Table 3. Energy gap of some solids
Material	E_g (eV)
Ir₂Y₃	0
YGa₂	0
YIn₃	0
Y₂Mo₄O₁₅	3.5
YZnAsO	1.9
CFe₂Si₂Y₂	0
YTaN₂O	2.1
YPt₂B₂C	0
Ge₅Ir₃Y₂	0
Cu₃YSe₃	0.88